Pb3Yb is a metal, with no band gap. YbNi2Ge2 is metallic, so its band gap is 0 eV. What is the band gap of ytterbium sesquioxide? It is 4.9 eV. YbC6 is a metallic conductor, and has no band gap. Ytterbium(II) telluride's band gap is about 1.8 eV. It takes 5.7 eV to lift an electron across the band gap of cesium lithium yttrium bromide (Cs2LiYBr6).